The energy gap is 0.97 eV for Ag8SiSe6, 0 eV for CeSi, 0 eV for UIr2Si2, 0 eV for CeAu2Si2, 0 eV for Co3Si and 2.22 eV for Cu1.93Zn0.98Si1.03Se4.